Reported measurements

C18H12AuS12 (P-1, 9 K) was studied experimentally, and its unit cell equals 12.7 Å³ per atom. As measured, MgBHO3 (P21/c) is found to have a unit cell of 8.5 Å³ per atom. As measured, Co(HO)2 (P-3m1, powder) is found to have a unit cell of a = 3.17 Å, c = 4.64 Å. LiCaSi2 (Pnma) was studied experimentally, and its unit cell equals a = 7.98 Å, b = 3.8 Å, c = 10.69 Å, 20.3 Å³ per atom.